With a band gap of 2.0 eV, Cs4GeP4Se12 is a semiconductor.

The accepted value for the band gap of Pb0.88Ge0.12Se is 0.28 eV.